Another example is NdFeO₃, with a band gap of about 2.06 eV.

Nb₂Sn₂O₇ has a 2.3 eV band gap.